The band gap is 3.44 eV for Zn2TiO4, 8.0 eV for Li2O, 2.5 eV for MnCr2O4 and 0.32 eV for Y4Ti(SeO)4.